Dimanganese boride (Mn2B) is a metal (E_g = 0 eV). For B4Ru4Sc, the band gap is zero. The band gap of molybdenum monoboride is 0 eV, as it is metallic. Boron monosulfide is known to have a band gap of around 3.1 eV.